| Material | $E_g$ (eV) |
|---|---|
| Te2V2O9 | 2.0 |
| YVSe2O8 | 2.7 |
| Zn2Mo3O8 | 1.9 |
| In(PO3)3 | 5.6 |
| TeO3 | 3.25 |
| Sm2O3 | 5.0 |